| Crystal | Band gap (eV) |
|---|---|
| Y2GdSbO7 | 2.44 |
| Pb3Nb4O13 | 2.95 |
| Al23O27N5 | 6.2 |
| Pu2TeO2 | 0.65 |
| rubidium molybdenyl iodate | 3.1 |
| tungsten trioxide (WO3) | 2.7 |